Some typical values of the band gap are 3.6 eV for Li4CdGe2S7, 2.36 eV for Na2ZnGe2Se6, 0.71 eV for Mg2Ge0.8Si0.2, 3.25 eV for Bi12GeO20, 2.0 eV for Tl2Ge2Se5 and 0 eV for SrPtGe3.